Experimental results

[experimental] RbBr (Fm-3m, 300 K): elastic constant C12 = 5.15 GPa
[experimental] Hf (P63/mmc): elastic constant C12 = 74.5 GPa
[experimental] GaN (P63mc, 300 K): elastic constant C12 = 145 GPa
[experimental] AgAu3 (Fm-3m): elastic constant C12 = 132.5 GPa
[experimental] Ni3Al (Pm-3m, cubic L12): elastic constant C12 = 148.6 GPa
[experimental] U (Cmcm, 300 K): elastic constant C12 = 46 GPa
[experimental] Ta0.904W0.096 (Im-3m, 298 K): elastic constant C12 = 164.8 GPa
[experimental] Fe0.99Mg0.01CO3 (R-3c): elastic constant C12 = 112 GPa
[experimental] Fe81.72Ga18.2B0.08 (Im-3m): elastic constant C12 = 171.8 GPa
[experimental] PbTe (Fm-3m, 303.2 K): elastic constant C12 = 7.65 GPa
[experimental] Fe (Im-3m, 300 K): elastic constant C12 = 135.4 GPa
[experimental] ZnWO4 (P2/c): elastic constant C12 = 108.9 GPa